The band gap is 0 eV for AlOs, 3.72 eV for AlH3, 2.3 eV for Al0.9In1.1Se3, 0 eV for PdAuScAl, 2.57 eV for Ba2AlSbS5, 0 eV for Ta4AlC3, 0 eV for Ti3Al, 14.2 eV for Ar, 0.23 eV for AsP and 0.92 eV for ZnAs2.